Table 6. Band-gap energy of some solids
Material	Eg (eV)
dicerium trioxide	2.4
CeNiGe3	0
cerium fluorosulfide (CeSF)	2.08
CeZn	0